Laboratory data

Experiment gives AgGa0.665In0.335Se2 (I-42d) a unit cell of a = 6.014 Å, c = 11.124 Å. Experiment gives Fe2NiSe4 (C2/m) a unit cell of c = 6.17 Å. Experiments find that B5F6 (I41/a) has a unit cell of a = 6.412 Å, c = 27.551 Å, 12.87 Å³ per atom. Experiments find that YTiO3 (Pnma, 295 K) has a unit cell of b = 7.602 Å. Experiment gives Sr2FeO3F (P4/nmm) a unit cell of a = 3.854 Å, c = 13.147 Å, 13.95 Å³ per atom. Experiment gives SmGaSb2 (C2221) a unit cell of a = 4.309 Å, b = 22.093 Å, c = 4.332 Å. Experiments find that Nd3Mg0.5SiS7 (P63) has a unit cell of a = 10.122 Å, c = 5.669 Å. Experiment gives PbBi4Te7 (P-3m1, powder, hexagonal layered, alternating Bi2Te3 and PbBi2Te4 blocks, 300 K) a unit cell of a = 4.455 Å, c = 24.155 Å. Experiment gives FeH10S2N4O8 (P-1, 120 K) a unit cell of 8.78 Å³ per atom. Experiments find that H5NO5 (P21/c, 200 K) has a unit cell of 9.04 Å³ per atom. Experiments find that Fe(SbO2)2 (P42/mbc, powder) has a unit cell of a = 8.616 Å, c = 5.921 Å. Experiment gives CsZn3As3H8O15 (P21/c, 120 K) a unit cell of 11.27 Å³ per atom. Experiments find that SrZn2Si2 (I4/mmm, powder) has a unit cell of a = 4.326 Å, c = 10.351 Å. Experiment gives TbMgNi4 (F-43m, powder, 295 K) a unit cell of a = 7.021 Å. Experiments find that Ba2CaMoO6 (Fm-3m) has a unit cell of a = 8.38 Å, 14.71 Å³ per atom. Experiment gives Gd2Sn2O7 (Fd-3m, powder, pyrochlore) a unit cell of a = 10.45 Å.